Band-gap energy
- UPt2Ge2: 0 eV
- Ge30P16Te8: 0.62 eV
- SrIr4In2Ge4: 0.25 eV
- Ru2Ge3 (high-temperature): 0.34 eV
- cadmium orthogermanate (Cd2GeO4): 3.15 eV
- SrGeO3 (Pm-3m): 2.7 eV